What is the band gap of Fe? It has none, as it is a metal.

It takes 0.9 eV to lift an electron across the band gap of FeSe₂.

The band gap of Fe₂Ge₂Yb is 0 eV, as it is metallic.

With a band gap of 1.0 eV, La₄FeSb₂S₁₀ is a semiconductor.

LaBiFe₂O₆ is a semiconductor. Its band gap is 2.17 eV.

The band gap of Fe1.4Ga0.6O3 is approximately 2.46 eV.